The conduction band of Ni3V2O8 lies 2.29 eV above its valence band. Consider Cu2V2O7, which has a band gap of 2.2 eV. The band gap of V3Ir is 0 eV, as it is metallic. ZnV2O6 is a semiconductor whose band gap is around 2.09 eV. The band gap is 3.1 eV in NaVO3, against 2.66 eV in DyV2BiO8.